Reported measurements

Researchers measured BaZnPF (P4/nmm, 293 K) and found that its unit cell is a = 4.156 Å, c = 9.457 Å, 20.42 Å³ per atom.

When Ga2P4C6NO14 (C2/c) is measured, the unit cell is 16.54 Å³ per atom.

When C3H3ON (P21/c) is measured, the unit cell is 9.68 Å³ per atom.

Researchers measured SnH8C2I3N (Pna21) and found that its unit cell is a = 14.637 Å, b = 8.786 Å, c = 8.288 Å, 17.76 Å³ per atom.

When La2InCu2 (P4/mbm) is measured, the unit cell is a = 7.808 Å, c = 4.001 Å.

When Fe2S3O12 (R-3) is measured, the unit cell is a = 8.236 Å, c = 22.179 Å, 12.77 Å³ per atom.

Researchers measured BiFeO3 (R3c, powder, rhombohedral distorted perovskite, hexagonal setting, 300 K) and found that its unit cell is a = 5.582 Å, c = 13.869 Å.

When SnBi4Te7 (P-3m1) is measured, the unit cell is a = 4.392 Å, c = 23.99 Å.

Researchers measured C4H8ON2 (Pnma, 100 K) and found that its unit cell is a = 9.996 Å, b = 7.133 Å, c = 6.737 Å, 8.00 Å³ per atom.

Researchers measured Ni0.328Au0.672 (Fm-3m, nanostructure) and found that its unit cell is a = 3.93 Å.

Researchers measured Y3Rh (Pnma, powder) and found that its unit cell is a = 7.177 Å, b = 9.466 Å, c = 6.345 Å.

Researchers measured C7H9ClN4O (P-1, 298 K) and found that its unit cell is 9.96 Å³ per atom.